Hg₃AsSe₄Br is a semiconductor whose bandgap is about 2.1 eV. With a bandgap of 0.86 eV, barium manganese arsenide is a semiconductor. The conduction band of arsenic triiodide (AsI₃) lies approximately 2.08 eV above its valence band. LaIrAs has a bandgap of 0 eV. It is a metal. Zirconium monoarsenide (ZrAs) is a metallic conductor, and has no bandgap. The bandgap of La₄As₃ is 0 eV, as it is metallic. V₃As is a metal, with no bandgap. The bandgap in arsenic(III) selenide amounts to 2.1 eV. B₁₂As₂ possesses a bandgap of 3.47 eV. Consider Cu₃AsS₄, which has a bandgap of approximately 1.24 eV.